The band gap is 1.39 eV for Ag8GeS6, 1.57 eV for BaCu2Ge0.3Sn0.7Se4, 0 eV for Ge13Lu3Ru4, 0.8 eV for germanium arsenide, 6.0 eV for Ca3Al2Ge3O12, 2.7 eV for SrGeO3 (Pm-3m), 0 eV for Dy(FeGe)2, 3.6 eV for Li4CdGe2S7, 3.15 eV for cadmium orthogermanate and 1.65 eV for Sr1.3Pb0.7GeSe4.